The band gap of PdPAs is 0.45 eV. V3Pd is a metal (Eg = 0 eV). Eg(PdS2) = 0.7 eV. What is the band gap of PdAuScAl? It has none, as it is a metal.